Ba2Cd2Cu2S5
Band gap: 2.21 eV

RhBe2
Band gap: 0 eV

beryllium selenide
Band gap: 4.2 eV

BeAu
Band gap: 0 eV